Ba2BiInS5 is a semiconductor with a band gap of about 1.55 eV. With a band gap of about 1.3 eV, BaSi2 is a semiconductor. The band gap of BaRh2P2 is 0 eV, as it is metallic. For BaZn2As2, the band gap is 0.23 eV. Consider BaBrF, which has a band gap of approximately 8.3 eV. For Ba3Fe2O5Cu2S2, the band gap is around 1.03 eV.